Values from experiment

compound, source, unit cell
"TiPbO3 (P4mm, 298 K)", lab-measured, "a = 3.899 Å, c = 4.15 Å, 12.62 Å³ per atom"